PbTe0.5Se0.35S0.15
Band gap: 0.33 eV

Rb2Te
Band gap: 3.3 eV

K2Cd2Te3
Band gap: 1.93 eV

Tl5Te3
Band gap: 0 eV

TeO2
Band gap: 3.8 eV

CuTe2
Band gap: 0 eV